| Crystal | Band gap (eV) |
|---|---|
| Li2O2 | 3.0 |
| Sr2Co(BO3)2 | 3.5 |